Laboratory data

ZnF2 (P42/mnm) | measured | elastic constant C11 125.5 GPa
LiIO3 (P63, at room temperature, by ultrasonic pulse-echo overlap, on a single crystal) | measured | elastic constant C11 82.9 GPa
AgBr (Fm-3m, 300 K) | measured | elastic constant C11 56.1 GPa
Al3Ga4As7 (F-43m) | measured | elastic constant C11 118.9 GPa
SnO2 (P42/mnm) | measured | elastic constant C11 261.7 GPa
Te (P3121, at room temperature, on a single crystal) | measured | elastic constant C11 32.6 GPa
Cs2AgBiBr6 (Fm-3m) | measured | elastic constant C11 44.52 GPa
YVO4 (I41/amd, zircon, 300 K) | measured | elastic constant C11 244.5 GPa
Pb3MgNb2O9 (Pm-3m) | measured | elastic constant C11 162 GPa
Al2O3 (R-3c) | measured | elastic constant C11 497.5 GPa
CoO (Fm-3m) | measured | elastic constant C11 255.6 GPa
CsI (Pm-3m, 4.2 K) | measured | elastic constant C11 27.37 GPa
TaSi2 (P6222) | measured | elastic constant C11 375.3 GPa
NaBr (Fm-3m, 300 K) | measured | elastic constant C11 39.7 GPa
Li2B4O7 (I41cd) | measured | elastic constant C11 135.3 GPa
TeO2 (P41212, 303 K) | measured | elastic constant C11 55.75 GPa
HfN (Fm-3m, 295 K) | measured | elastic constant C11 679 GPa
Al2O3 (R-3c, 300 K) | measured | elastic constant C11 496.8 GPa
InSb (F-43m, 0 K) | measured | elastic constant C11 69.18 GPa
NaCl (Fm-3m, 300 K) | measured | elastic constant C11 48.7 GPa